Laboratory data

As measured, TaC (Fm-3m) is found to have a unit cell of a = 4.455 Å.
LiNi0.5Mn0.3Co0.2O2 (R-3m, powder, layered alpha-NaFeO2 type, rhombohedral, hexagonal setting) was studied experimentally, and its unit cell equals a = 2.873 Å, c = 14.268 Å.
As measured, Ba3TaFe3Si2O14 (P321, powder, 295 K) is found to have a unit cell of a = 8.523 Å, c = 5.235 Å.
LaMnO3 (R-3c, powder) was studied experimentally, and its unit cell equals a = 5.523 Å, c = 13.365 Å.
As measured, Eu3OsO7 (Cmcm) is found to have a unit cell of a = 10.734 Å, b = 7.387 Å, c = 7.454 Å, 13.43 Å³ per atom.
As measured, V0.4Ti0.6O2 (P42/mnm) is found to have a unit cell of a = 4.567 Å.
TlDyP2Se6 (P21, powder, 293 K) was studied experimentally, and its unit cell equals a = 6.742 Å.
As measured, Ni0.98Mg0.86Fe0.16C2O6 (R-3c) is found to have a unit cell of a = 4.621 Å, c = 14.93 Å.
ScPtGe (Pnma, powder) was studied experimentally, and its unit cell equals b = 4.214 Å.
As measured, Ta3N5 (Cmcm) is found to have a unit cell of a = 3.886 Å, b = 10.212 Å, c = 10.262 Å, 12.73 Å³ per atom.
Na3TeF (Pm-3m, powder) was studied experimentally, and its unit cell equals a = 4.703 Å.
MoH2Cl2O3 (Pmn21) was studied experimentally, and its unit cell equals a = 9.23 Å, b = 3.89 Å, c = 6.913 Å, 15.51 Å³ per atom.
C6H4O2NSCl3 (P21/c, 299 K) was studied experimentally, and its unit cell equals 14.51 Å³ per atom.
NiS (R3m) was studied experimentally, and its unit cell equals a = 9.597 Å, c = 3.158 Å, 13.99 Å³ per atom.
As measured, ScH6Br3N2 (P-1, 293 K) is found to have a unit cell of 15.60 Å³ per atom.
As measured, Tm2Al3Si2 (C2/m, 295 K) is found to have a unit cell of a = 10.034 Å, b = 3.998 Å, c = 6.536 Å.
K2CeAg3Te4 (Pnma) was studied experimentally, and its unit cell equals a = 17.198 Å, b = 4.639 Å, c = 15.405 Å, 30.73 Å³ per atom.
Gd3Zn11 (Immm) was studied experimentally, and its unit cell equals a = 4.423 Å, b = 8.842 Å, c = 13.063 Å, 18.25 Å³ per atom.
As measured, C10H8BrN3O2 (P21/m, 295 K) is found to have a unit cell of 11.25 Å³ per atom.
As measured, Te3As2SO2F12 (P-1) is found to have a unit cell of 17.68 Å³ per atom.
BaGe (Cmcm) was studied experimentally, and its unit cell equals a = 5.057 Å, b = 11.942 Å, c = 4.299 Å.
Dy(MnAl2)4 (I4/mmm) was studied experimentally, and its unit cell equals a = 8.854 Å, c = 5.099 Å.
Nb3Te4 (P63/m) was studied experimentally, and its unit cell equals a = 10.671 Å, c = 3.647 Å, 25.69 Å³ per atom.
GaNi3 (Pm-3m) was studied experimentally, and its unit cell equals a = 3.576 Å.